The valence and conduction bands of CsI are separated by around 6.2 eV. The conduction band of CsLa₂Ti₂NbO₁₀ lies about 3.85 eV above its valence band. Another example is CrFeO₃, with a band gap of around 1.67 eV. It takes about 3.21 eV to lift an electron across the band gap of GdCrO₃.